NiGa2S4
Band gap: 1.5 eV

Ga2Te3
Band gap: 1.1 eV

URhGa
Band gap: 0 eV

GaTe0.65Se0.35
Band gap: 1.8 eV

CdGaInS4
Band gap: 2.58 eV

KGaSnS4
Band gap: 2.1 eV